The energy gap is 0 eV for SrCr2As2, 2.5 eV for FeCr2O4, 3.0 eV for CrCl3 and 3.21 eV for LaCrO3.